Cs₃AuP₂Se₈ is a semiconductor with a band gap of about 2.24 eV. Cs₂Tl₂Cl₆ is characterized by a band gap of 2.5 eV. CsAu is a semiconductor with a band gap of around 2.5 eV. E_g(CsGaSe₃) = 2.17 eV. Cs₂Mo₁₂Se₁₄ is metallic, so its band gap is 0 eV. What is the band gap of CsAu(IO₃)₄? It is about 2.6 eV.